## Rb2GeF6 (P63mc, powder)
Experimental results
unit cell: a = 5.94 Å, c = 9.63 Å

## SrTeO3 (C2, 295 K)
Experimental results
unit cell: 17.9 Å³ per atom

## Sr2MgMoO6 (I4/m, powder, 298 K)
Experimental results
unit cell: a = 5.57 Å, c = 7.92 Å

## RhF4 (Fdd2, powder)
Experimental results
unit cell: b = 9.71 Å

## CaO (Fm-3m, 293 K)
Experimental results
unit cell: a = 4.82 Å, 14.0 Å³ per atom

## HoAuIn (P-62m, powder, 1.5 K)
Experimental results
unit cell: a = 7.62 Å, c = 3.86 Å

## BaEr2CoO5 (Pnma)
Experimental results
unit cell: a = 12.28 Å, b = 5.68 Å, c = 7.03 Å, 13.6 Å³ per atom

## ZrCl4 (P2/c)
Experimental results
unit cell: a = 6.36 Å, b = 7.41 Å, c = 6.26 Å

## NbAs (I41md)
Experimental results
unit cell: a = 3.45 Å, c = 11.67 Å

## C13H9N5O2Zn (Pc, 298 K)
Experimental results
unit cell: 11.1 Å³ per atom

## Tl5Te3 (I-4)
Experimental results
unit cell: a = 8.92 Å, c = 12.63 Å, 31.4 Å³ per atom

## Al (Fm-3m, powder, fcc)
Experimental results
unit cell: a = 4.05 Å

## WS2O9 (P21/c, 153 K)
Experimental results
unit cell: 13.8 Å³ per atom

## BaCuSi4O10 (P4/ncc, 298 K)
Experimental results
unit cell: a = 7.44 Å, c = 16.14 Å, 14.0 Å³ per atom

## Co0.2Zn0.8Fe2O4 (Fd-3m)
Experimental results
unit cell: a = 8.43 Å

## Nd2ZnIrO6 (P21/c, powder, 30 K)
Experimental results
unit cell: a = 5.46 Å, b = 5.75 Å

## C7H6N4S3 (P-1, 100 K)
Experimental results
unit cell: a = 7.89 Å, b = 8.29 Å, c = 8.34 Å

## KTbF5 (P-1, 293 K)
Experimental results
unit cell: 14.3 Å³ per atom

## BaGa4Se7 (Pc)
Experimental results
unit cell: a = 7.63 Å, b = 6.51 Å, c = 14.7 Å

## MnC3O4N4H6 (Pca21, 293 K)
Experimental results
unit cell: a = 9.73 Å, b = 8.44 Å, c = 8.44 Å, 9.6 Å³ per atom

## NdCo1.71As2 (I4/mmm, 293 K)
Experimental results
unit cell: a = 4.01 Å, c = 10.11 Å

## Zr2Ni0.4Fe0.6 (I4/mcm)
Experimental results
unit cell: a = 6.45 Å, c = 5.46 Å

## CoCr1.85Zr0.15O4 (Fd-3m, doped, cubic spinel)
Experimental results
unit cell: a = 8.32 Å

## Ce3NiGaS7 (P63, powder)
Experimental results
unit cell: a = 9.98 Å

## H9C4N2O3 (P21/c, 300 K)
Experimental results
unit cell: 9.1 Å³ per atom

## C3H3O4N2 (P-1, 200 K)
Experimental results
unit cell: 9.0 Å³ per atom

## MoO3 (Pnma, powder, orthorhombic alpha-MoO3, Pbnm setting)
Experimental results
unit cell: b = 13.84 Å

## NbSiIr (Pnma)
Experimental results
unit cell: a = 6.41 Å, b = 3.79 Å, c = 7.28 Å, 14.8 Å³ per atom

## NaLi5N2 (Pm)
Experimental results
unit cell: 13.8 Å³ per atom

## La2MgIrO6 (P21/c, powder)
Experimental results
unit cell: a = 5.59 Å, b = 5.63 Å

## Cs2SnI3Br3 (Fm-3m)
Experimental results
unit cell: a = 11.28 Å

## NaCu2VP2O10 (C2221, orthorhombic layered)
Experimental results
unit cell: a = 6.14 Å, b = 14.48 Å, c = 8.24 Å